Bandgap
- Co2Nb: 0 eV
- Li2Co(WO4)2: 2.96 eV
- UCo2Zn20: 0 eV
- CoSn: 0 eV
- Ti4Co2O: 0 eV
- cobalt monoboride: 0 eV